What is the band gap of GaNb₄Se₈? It is 0.12 eV. The accepted value for the band gap of Nb₃Se₁₂I is approximately 0.2 eV. What is the band gap of Sr₅Nb₄O₁₅? It is 4.04 eV. The band gap of niobium-germanium (Nb₃Ge) is 0 eV, as it is metallic.